Values from experiment

formula & method & bulk modulus [GPa] \\
\hline
BeO (P63mc) & experiment & 224.4 \\
ErPO4 (I41/amd) & experiment & 168 \\
NpTe (Fm-3m) & experiment & 62 \\
CoO (Fm-3m, in the paramagnetic phase) & experiment & 180 \\
Mg2.99Y0.01Sb2 (P-3m1, 95% dense) & experiment & 38.6 \\
MgSiO3 (Pnma, powder, perovskite, 300 K) & experiment & 259.6 \\
Sb2S3 (Pnma) & experiment & 26.9 \\
KAlSi3O8 (I4/m, tetragonal hollandite) & experiment & 180 \\